Cu0.645Ga0.615Ge0.38S2 has a 2.28 eV forbidden gap.

GeZr3 is a metallic conductor, and has no forbidden gap.